NdHfO2N
Band gap: 3.4 eV

HfSe3
Band gap: 1.02 eV

NaHfCuS3
Band gap: 1.5 eV

HfS1.6Se0.4
Band gap: 1.73 eV

Hf3Fe(CuS4)2
Band gap: 0.22 eV

AsHfOs
Band gap: 0 eV